Laboratory data

| compound | elastic constant C66 [GPa], experimental |
|---|---|
| HoVO4 (I41/amd) | 16.1 |
| BaIF (P4/nmm) | 24.3 |
| Ca3TaGa3(SiO7)2 (P321) | 40.6 |
| GaN (P63mc, wurtzite, 0 K) | 115.4 |
| SiO2 (P3221, at 303 K, by resonant ultrasound spectroscopy, on single crystals) | 40 |
| SrCO3 (Pnma) | 28.6 |
| Bi2Ga4O9 (Pbam, 295 K) | 76.6 |
| GeO2 (P3221) | 21 |